As measured, HfCoSb (F-43m) is found to have a transverse speed of sound of 2.721 km/s. Ca2.99Mg0.01Fe1.92Al0.08Si3O12 (Ia-3d) was studied experimentally, and its transverse speed of sound equals 4.85 km/s. As measured, Ti2AlC (P63/mmc, by ultrasonic pulse echo, on a polycrystal) is found to have a transverse speed of sound of 5.3 km/s. As measured, Mo2C (Pbcn, polycrystal) is found to have a transverse speed of sound of 3.905 km/s. Dy (P63/mmc) was studied experimentally, and its transverse speed of sound equals 1.78 km/s.